Measured properties

Researchers measured H21C4NO6 (P21/m, 150 K) and found that its unit cell is 8.33 Å³ per atom.
When NaAg3O2 (Ibam) is measured, the unit cell is a = 6.159 Å, b = 10.439 Å, c = 5.972 Å, 16.00 Å³ per atom.
When Al3FeSiBO9 (Pnma) is measured, the unit cell is a = 11.129 Å, b = 5.769 Å, c = 10.363 Å, 11.09 Å³ per atom.
When UH8S2O12 (Pnma) is measured, the unit cell is a = 14.646 Å, b = 11.079 Å, c = 5.691 Å, 10.04 Å³ per atom.
Researchers measured MnAuSn (F-43m) and found that its unit cell is a = 6.333 Å.
When LiFe3(CoO4)2 (Fd-3m) is measured, the unit cell is a = 8.328 Å.
When C5H8ON6 (P-1, 298 K) is measured, the unit cell is 8.87 Å³ per atom.
Researchers measured H7C6SN (P-1, 293 K) and found that its unit cell is 10.56 Å³ per atom.